CuInS₂
Band gap: 1.53 eV

Cu₂CdSnS₄
Band gap: 1.38 eV

Cu₂ZnGeS₄ (orthorhombic)
Band gap: 2.1 eV

CuAuSe₄
Band gap: 0.52 eV